Band-gap energy
- SnC2(SN)2: 3.37 eV
- Ti(SnO2)2: 1.5 eV
- Ce3Sn7: 0 eV
- Cu2Tl2SnS4: 1.4 eV
- Cu2CdSnS4: 1.38 eV
- Cs2SnI3.18Br2.82: 1.52 eV